ZrCo1.88Sn (Fm-3m, 20 K) was studied experimentally, and its saturation moment per atom equals 0.4665 μB.
CrFeGeRh (Fm-3m, 3 K) was studied experimentally, and its saturation moment per atom equals 0.725 μB.
As measured, MnCo1.25Fe0.75Ge (Fm-3m, 5 K) is found to have a saturation moment per atom of 1.067 μB.
As measured, DyAl2 (Fd-3m, powder, 4.2 K) is found to have a saturation moment per atom of 3.043 μB.
BiMnO3 (C2/c, ceramic, monoclinic distorted perovskite, 5 K) was studied experimentally, and its saturation moment per atom equals 0.72 μB.
Sc0.78Nb0.22Fe2 (P63/mmc, 4 K) was studied experimentally, and its saturation moment per atom equals 0.8867 μB.
FeCoNiPd (Fm-3m, 50 K) was studied experimentally, and its saturation moment per atom equals 1.453 μB.
As measured, LaCrGe3 (P63/mmc, hexagonal) is found to have a saturation moment per atom of 0.24 μB.
As measured, CeCuGe (P63/mmc, powder, 4.2 K) is found to have a saturation moment per atom of 0.4 μB.
La2MnCoO6 (P21/c, powder, 5 K) was studied experimentally, and its saturation moment per atom equals 0.568 μB.
As measured, SmMn2Ge2 (I4/mmm, ThCr2Si2-type body-centred tetragonal) is found to have a saturation moment per atom of 0.82 μB.
As measured, GaFe3Te2 (P63/mmc, 3 K) is found to have a saturation moment per atom of 0.8403 μB.
EuCo2As2 (I4/mmm, body-centered tetragonal ThCr2Si2 type, 2 K) was studied experimentally, and its saturation moment per atom equals 1.408 μB.
As measured, Co3Sn2S2 (R-3m, shandite, 5 K) is found to have a saturation moment per atom of 0.12 μB.
USbTe (P4/nmm, 5 K) was studied experimentally, and its saturation moment per atom equals 0.64 μB.
As measured, CaCo1.86As2 (I4/mmm, in the basal plane) is found to have a saturation moment per atom of 0.1091 μB.
Tm0.75Tb0.25Al2 (Fd-3m, 2 K) was studied experimentally, and its saturation moment per atom equals 2.253 μB.
MnFe2Si (Fm-3m) was studied experimentally, and its saturation moment per atom equals 0.525 μB.
As measured, Mo0.8Mn4.2SiB2 (I4/mcm, 5 K) is found to have a saturation moment per atom of 0.7768 μB.
As measured, Ni0.29Pd0.71 (Fm-3m) is found to have a saturation moment per atom of 0.46 μB.
As measured, Ni0.68Rh0.32 (Fm-3m, 2 K) is found to have a saturation moment per atom of 0.22 μB.
FeCo2Al (Fm-3m) was studied experimentally, and its saturation moment per atom equals 1.317 μB.
V0.25Cr0.75S1.5 (R-3, 5 K) was studied experimentally, and its saturation moment per atom equals 0.092 μB.
As measured, GaFeO3 (Pna21, ceramic, orthorhombic Pc2_1n, 5 K) is found to have a saturation moment per atom of 0.09 μB.
Co2.09Mn1.01Ge0.9 (Fm-3m, 4.2 K) was studied experimentally, and its saturation moment per atom equals 1.25 μB.
Ba2La2NiW2O12 (R-3, powder, 2 K) was studied experimentally, and its saturation moment per atom equals 0.1053 μB.
CrTa3S6 (P6322, 2 K) was studied experimentally, and its saturation moment per atom equals 0.273 μB.
As measured, TbNi4B (P6/mmm, polycrystal) is found to have a saturation moment per atom of 0.9833 μB.
As measured, Fe0.51Co0.49 (Im-3m, nanostructure, 5 K) is found to have a saturation moment per atom of 2.304 μB.
LuFe2 (Fd-3m) was studied experimentally, and its saturation moment per atom equals 1 μB.
As measured, Mn5Si0.8P0.2B2 (I4/mcm, 5 K) is found to have a saturation moment per atom of 0.765 μB.
Co1.8MnGa1.2 (Fm-3m, 5 K) was studied experimentally, and its saturation moment per atom equals 0.7425 μB.